KSrCO3F
Gap: 6.36 eV

Sr2Nb2O7
Gap: 3.9 eV